Cs₂SnI₂Cl₂'s band gap is 2.62 eV.

E_g(Sb0.4Bi0.6SeI) = 1.34 eV.

The accepted value for the band gap of C₅H₆IN₃O₂ is approximately 2.53 eV.

Scandium iodate has a band gap of about 4.52 eV.

Sn2SbS1.5Se0.5I3 is known to have a band gap of 1.55 eV.

Dimercury diiodide (HgI) is known to have a band gap of 2.37 eV.